Energy gap
- SiHO0.14: 2.47 eV
- Tl₄SiS₄: 2.2 eV
- Cu₂SrSiS₄: 3.04 eV
- iron monosilicide: 0.06 eV
- ruthenium monosilicide (RuSi): 0.26 eV
- AgYSiS₄: 3.18 eV